Another example is KAg3Se2, with an energy gap of 1.0 eV. $E_g$(AgTlSe2) = 0.72 eV. The valence and conduction bands of AgBi3S5 are separated by around 0.6 eV. For AgFeSe2, the energy gap is 0.23 eV.